The band gap of LaOs₂ is 0 eV, as it is metallic. Take the band gap of CdLa₂S₄ to be 2.6 eV. How wide is the band gap in LaI₃? It's approximately 3.3 eV. The valence and conduction bands of La₂Te₃ are separated by about 1.4 eV. LaOCuSe has a 2.8 eV band gap. LaCo₂P₂ has no band gap: it is a metal. LaBiSSeO and La₄Ge₃S₆O₆ have band gaps of 0.5 and 3.67 eV, respectively. LaPt₃Si has a band gap of 0 eV. It is a metal. RbLaTa₂O₇ is a wide-gap material with a band gap of around 3.88 eV.